Reported measurements

composition & method & value [kJ/m3] \\
\hline
MnGaCo2 (Fm-3m, film, 40 nm, 300 K): Strain-induced uniaxial magnetic anisotropy constant along the film normal [001] under biaxial (not uniaxial) tensile strain in the (001) plane, with a = 5.792 A and c = 5.743 A (unstrained 5.77 A), shape anisotropy excluded; negative favours in-plane magnetisation. 40 nm film at 300 K & experiment & -75 \\